Tm
Band gap: 0 eV

Lu0.5Tm0.5VO4
Band gap: 3.66 eV

CeTmS3
Band gap: 1.3 eV

UPdSb
Band gap: 0 eV

UB2C
Band gap: 0 eV

UAsS
Band gap: 0 eV